RbC8 is a metal, with no band gap.

Consider Rb2PtI6, which has a band gap of about 1.33 eV.

Rb2PdC2 (E_g = 2.77 eV) is a semiconductor.

RbHgSbSe3 (E_g = 1.75 eV) is a semiconductor.

What is the band gap of RbNi2Se2? It has none, as it is a metal.

The accepted value for the band gap of Rb4CuSb2Cl12 is 0.9 eV.